Laboratory data

LiNdEuH2O2 (I4/mmm, powder, K2NiF4-type tetragonal) was studied experimentally, and its unit cell equals a = 3.589 Å, c = 13.031 Å.
CoMnCrAl (Fm-3m, 295 K) was studied experimentally, and its unit cell equals a = 5.76 Å.
As measured, ErH10C5N3O8 (P212121, 290 K) is found to have a unit cell of a = 6.646 Å, b = 8.09 Å, c = 20.155 Å, 10.03 Å³ per atom.
Fe1.95Ga1.05O4 (Fd-3m, nanostructure) was studied experimentally, and its unit cell equals a = 8.358 Å.